Consider AgAlSe₂, which has a band gap of around 2.55 eV. BaFe₂Al₉ has a band gap of 0 eV. It is a metal. The band gap is 4.1 eV in Al₂S₃, against 0.3 eV in Al₂Ru.